Table 1. Forbidden gap of some solids
Material	Eg (eV)
PbGa₄S₇	3.08
NaB₃P₂S₁₀	3.42
B₂S₃	3.7
PbSb₂S₄	1.13
BaHf0.176Zr0.824S3	1.88
HfS₂	1.96